Bandgap
- DyCrO3: 3.28 eV
- CsCdDySe3: 2.57 eV